The band gap is 2.0 eV for CuSe3Br, 2.06 eV for BaScCuS3, 0 eV for Au3Cu, 3.52 eV for Cu6Si6O18, 1.4 eV for CsCu5Se3 and 0.9 eV for KZrCuSe3.